Values from experiment

- C22H18O2 (P-1, 100 K): unit cell (experimental) a = 8.128 Å, b = 9.465 Å, c = 10.758 Å
- K2Mo15S19 (R-3c, 293 K): unit cell (experimental) a = 9.386 Å, c = 56.261 Å, 19.87 Å³ per atom
- Hf2Ni (I4/mcm): unit cell (experimental) a = 6.405 Å, c = 5.252 Å, 17.95 Å³ per atom
- DyPaO4 (Fm-3m): unit cell (experimental) a = 5.381 Å
- Yb2NiAl4Ge2 (I4/mmm, polycrystal): unit cell (experimental) a = 4.141 Å
- C5H4BF2N2 (C2/m, 100 K): unit cell (experimental) 9.80 Å³ per atom
- KAuF6 (R-3, 200 K): unit cell (experimental) c = 7.315 Å
- C9H10ON2 (P-1): unit cell (experimental) 9.96 Å³ per atom
- Pd0.49Ir0.51 (Fm-3m, nanostructure): unit cell (experimental) a = 3.88 Å
- Ho2Ge2O7 (P41212): unit cell (experimental) a = 6.806 Å, c = 12.38 Å
- Zn2NCl (Pna21): unit cell (experimental) c = 5.936 Å
- BiF3 (Fm-3m): unit cell (experimental) a = 5.861 Å, 12.58 Å³ per atom